Measured properties

compound, source, unit cell
"FeSO4F (C2/c, powder, 2 K)", measured, "a = 7.365 Å, b = 7.09 Å, c = 7.368 Å"
"Li11Si2PS12 (P42/nmc, powder, 295 K)", measured, "a = 8.691 Å, c = 12.57 Å"
"Na2Ca(CO3)2 (Pca21, orthorhombic P21ca, a, setting)", measured, a = 10.071 Å
"C22S2Cl9 (P-1, 193 K)", measured, 16.78 Å³ per atom
Al4C3 (R-3m), measured, "a = 3.338 Å, c = 24.989 Å"
"EuFe2(As0.8P0.2)2 (I4/mmm, tetragonal ThCr2Si2 type, 300 K)", measured, "a = 3.901 Å, c = 11.931 Å"
ScZn (Pm-3m), measured, a = 3.35 Å
Tb2Pd2Mg (P4/mbm), measured, c = 3.805 Å
K2BaS12O12 (P2/c), measured, 19.64 Å³ per atom
Th8Al4H11 (P-42m), measured, "a = 7.68 Å, c = 19.073 Å, 16.30 Å³ per atom"
Dy2S3 (Pnma), measured, "a = 7.284 Å, b = 3.881 Å, c = 15.143 Å, 21.40 Å³ per atom"
Y2Mn2O7 (Fd-3m), measured, a = 9.912 Å
"Li0.5La0.5TiO3 (R-3c, powder, rhombohedral perovskite, hexagonal setting)", measured, "a = 5.471 Å, c = 13.404 Å"
SiC (P3m1), measured, "a = 3.079 Å, c = 47.849 Å, 10.34 Å³ per atom"
ZrPt3 (Pm-3m), measured, "a = 3.99 Å, 15.88 Å³ per atom"
Hf (P63/mmc), measured, a = 3.19 Å
CoSbS (Pbca), measured, "a = 5.842 Å, b = 5.951 Å, c = 11.666 Å, 16.90 Å³ per atom"
GaI2 (R3c), measured, "a = 25.215 Å, c = 7.839 Å, 39.97 Å³ per atom"
LaVO3 (Pnma), measured, "a = 5.556 Å, b = 7.849 Å, c = 5.553 Å, 12.11 Å³ per atom"
GaAs0.657P0.343 (F-43m), measured, a = 5.583 Å
"C4H6O3 (P21/c, 200 K)", measured, 8.87 Å³ per atom
"C14H18N4O2S2Si (C2, 173 K)", measured, 10.72 Å³ per atom
"TiAs2O7 (C2/c, 298 K)", measured, 12.46 Å³ per atom
"Ta3Pd3Te14 (P21/m, monoclinic layered, PdTe2 chains, 123 K)", measured, "a = 14.088 Å, b = 3.737 Å, c = 20.56 Å"
Sm3Re2O9 (P-1), measured, 12.95 Å³ per atom
"CuBi (Pmma, powder, orthorhombic, Co2InTb type, Pmma setting, 100 K)", measured, "a = 5.189 Å, b = 4.231 Å, c = 7.867 Å"
"Pb0.77Sn0.23Se (Fm-3m, rock salt)", measured, a = 6.07 Å
"Ce5C2Br9 (Pnma, 293 K)", measured, "a = 11.215 Å, b = 9.854 Å, c = 16.395 Å, 28.31 Å³ per atom"
Fe0.92O (Fm-3m), measured, a = 4.298 Å
"NiDy0.1Fe1.9O4 (Fd-3m, doped, cubic spinel, 300 K)", measured, a = 8.347 Å
"KBC4O8 (Cmcm, 295 K)", measured, "a = 8.27 Å, b = 11.01 Å, c = 8.169 Å, 13.28 Å³ per atom"
"CuH3C3S3N3Cl (Pa-3, 302 K)", measured, "a = 11.747 Å, 14.47 Å³ per atom"